Lanthanum platinum borocarbide is metallic, so its bandgap is 0 eV.

H₄Pb₃C₄Br₄O₄ possesses a bandgap of approximately 3.71 eV.

Ti₂GeC is a metal, with no bandgap.

For GdRh₃C, the bandgap is zero.